- Fe3GeTe2 (P63/mmc, powder): Ferromagnetic Curie temperature of Fe2.92GeTe2, with 0.08 vacancies per formula unit on the 11-fold Fe(2) site: value (measured) 220 K
- Al(FeB)2 (Cmmm): Antiferromagnetic Neel temperature with Mn on 74% of the Fe sites: value (measured) 350 K
- VO2 (C2/m, polycrystal): Temperature at which the insulating M2 phase (C2/m, half of the V chains dimerized) turns into the rutile phase on heating, with 20% of the V replaced by Ti (pure VO2 goes from M1 to rutile at 342 K): value (measured) 367 K
- Cr2CuSe4 (Fd-3m, powder): Ferromagnetic Curie temperature (±10 K) of CuCr2Se4 with 80% of the Cu replaced by Zn, down from 436 K without Zn: value (measured) 380 K
- EuGa4 (I4/mmm): Néel temperature (antiferromagnetic order of Eu) with 18% of the Ga in EuGa4 replaced by Al: value (measured) 12.7 K
- Ba(AsIr)2 (I4/mmm): Approximate Curie temperature of short-range (cluster) ferromagnetic order in Ba(Co0.89Ir0.11)2As2, that is BaIr2As2 with 89% of the Ir replaced by Co; it is only about 1 K higher at 75-82% Co, and BaCo2As2 does not order down to 1.8 K: value (measured) 13 K
- NaCN (Pmmn, powder): Ferroelastic ordering temperature of the CN axes (cubic to Immm, above the Pmmn ground state) with 6% of the Na in NaCN replaced by K (288 K in pure NaCN): value (measured) 226 K
- BaTiO3 (Amm2, polycrystal): Temperature of the transition from the orthorhombic (Amm2) to the tetragonal ferroelectric phase on heating, with 10% of Ba replaced by Ca (Ba0.9Ca0.1TiO3); Ca lowers this transition: value (measured) 231 K
- CrGeTe3 (R-3, film, 2 layers): Ferromagnetic transition temperature of a two-layer sheet in a 0.065 T perpendicular field (it rises to 44 K in 0.3 T): value (measured) 28 K
- MnNi (Pm-3m, polycrystal): Martensite start temperature, at which the cubic phase begins to turn into monoclinic 14M martensite on cooling, in Ni50Mn40In10 (about 20% of the Mn of NiMn replaced by In); down from 760 K at 5 at.% In: value (measured) 546 K
- FeRh (Pm-3m, film, 8.1 nm, (001) face): Temperature of the first-order transition between the ferromagnetic (above) and antiferromagnetic (below) phases in an 8.1 nm uncapped (001) FeRh film on MgO, on cooling in 0.1 T (bulk is about 370 K): value (measured) 302 K
- FeSe (P63/mmc, nanostructure, 2.9 nm, (001) face): Néel temperature (antiferromagnetic order) of free-standing, ligand-capped NiAs-type FeSe nanosheets 2.9 nm thick with (001) faces: value (measured) 553 K